Table 4. Band gap of some solids
Material	E_g (eV)
lanthanum(III) oxide	6.0
dihydrogen monoxide	7.4
BiGdO3	2.25
lithium hexatitanate	3.52